Table 9. Energy gap of some solids
Material	Eg (eV)
Pb₃Sb₈S₁₅	1.6
CsPb₂Cl₅	4.27
Pb₃P₂S₈	2.4
PbTa₂V₂O₁₁	2.24